BMo₂ has no band gap: it is a metal. MoAl₂ has no band gap: it is a metal. Trimolybdenum phosphide is a metal, with no band gap. MnZnTe₂ is characterized by a band gap of 2.0 eV. With a band gap of about 1.8 eV, Sr2Ti0.6Mn0.4O4 is a semiconductor. MnHg has no band gap: it is a metal.